The band gap is 0.24 eV for Ca2Os2O7 and 3.6 eV for Sr2CaWO6.